Measured properties

formula	value (measured) [1e2 cm2/(V s)]
CdSe (P63mc, film, 7.8e+17 carriers per cm³, Hall, 295 K): Room-temperature Hall mobility of CdSe in the zinc blende (cubic) form instead of wurtzite, in an epilayer on GaAs(100) with 7.83e17 carriers per cm3 (the value itself, not a difference from wurtzite)	1.95